| Material | E_g (eV) |
|---|---|
| BaZrS3 | 1.81 |
| BaGa2GeSe6 | 2.22 |
| Na2Ba6Si46 | 0 |
| Ba2Cr4GeSe10 | 0.64 |
| Ba3Ta2Se9 | 1.6 |
| Ba0.928Ca0.072Si2 | 1.17 |